Measured properties

Researchers measured CdVO3 (Pnma, from the magnetic susceptibility, on a polycrystal) and found that its Curie-Weiss temperature is 46 K.

Researchers measured GeRhTm (Pnma, from a Curie–Weiss fit, on a polycrystal, for Tm) and found that its Curie-Weiss temperature is -4.4 K.

Researchers measured Ta2FeO6 (P42/mnm, give or take 1, along c, from the magnetic susceptibility, on a single crystal) and found that its Curie-Weiss temperature is -8.1 K.

When Sr2NiWO6 (I4/m) is measured, the Curie-Weiss temperature is -175 K.

When GdAlO3 (Pnma) is measured, the Curie-Weiss temperature is -4.8 K.

When Ni2MnIn (Fm-3m, for Mn) is measured, the Curie-Weiss temperature is 319 K.

When CrOCl (Pmmn, from the magnetic susceptibility, on a single crystal) is measured, the Curie-Weiss temperature is 19.2 K.

Researchers measured LiLa2RuO6 (P21/c) and found that its Curie-Weiss temperature is -184 K.